Measured properties

Task: give the experimental result for In2Au (Fm-3m).
Answer: superconducting temperature 0.207 K

Task: give the experimental result for CuRh2S4 (Fd-3m).
Answer: superconducting temperature 4.7 K